Measured properties

## CrO2 (P42/mnm, film, 100 nm, (100) face, 300 K): Room-temperature (300 K, not ground-state) saturation moment per Cr of a 100 nm CrO2(100) film on TiO2, scaled to an assumed 2.0 muB at 10 K. It is higher than the 1.11 muB of a 25 nm film; the authors attribute the fall on thinning to greater substrate strain
Lab-measured results
value: 1.43 muB per Cr